Eg(Bi2Te2.1Se0.9) = 0.33 eV. BiFeWO6 is a semiconductor whose energy gap is 2.35 eV. Bi2CrO6 is a semiconductor. Its energy gap is 2.05 eV. Cs3Sb0.48Bi1.52Cl9 is a semiconductor. Its energy gap is 2.88 eV. Consider Sr2F2Bi0.667S2, which has an energy gap of 1.85 eV. The energy gap of PbBi2Te4 is 0.2 eV.